Gap
- Li₃CaMnN₃: 1.19 eV
- C₆Li: 0 eV
- Li₆PS₅Cl: 3.88 eV
- Li0.5Ag0.5GaSe2: 2.2 eV